BaAlGe has a band gap of 0 eV. It is a metal.

Germanium(IV) selenide is a semiconductor with a band gap of 2.5 eV.

The band gap of CeTiGe is 0 eV, as it is metallic.

For Ag2ZnGeS4, the band gap is 2.5 eV.